Experimental results

- Sr3V2O8 (R-3m, powder): Solubility limit x of Mo on the V site in Sr3V2-xMoxO8+x/2 made by solid-state reaction at 1100 degC (x = 0.2 is 10% of the V sites, charge-balanced by extra oxygen); beyond it the cell stops expanding and impurity phases are present: value (measured) 0.2 Mo atoms per formula unit